| Material | Eg (eV) |
|---|---|
| Ce2S3 | 2.0 |
| CuAgZnSnS4 | 1.4 |
| CsBaAsS4 | 2.91 |
| In2FeS4 | 1.38 |
| Bi2Te2S | 0.22 |
| K2Au4CdS4 | 2.79 |
| Pb9Sb8S21 | 1.5 |
| NbPS | 0 |
| Sb2S3 | 1.7 |
| Tl2S5 | 1.5 |